Values from experiment

Measurements on Co2Si2U (I4/mmm, of the U moments, for U) yield a Néel temperature of 82.4 K.
By experiment, one obtains for EuMgSi (Pnma, by magnetic susceptibility, on a polycrystal) a Néel temperature of 14.3 K.